K6Sb12O18(SbS3)2 has a bandgap of approximately 2.25 eV.

Bi1.1Sb0.9Te2S is a narrow-gap material whose bandgap is 0.36 eV.

The accepted value for the bandgap of ScNiSb is 0.38 eV.

The conduction band of NaSb lies 0.82 eV above its valence band.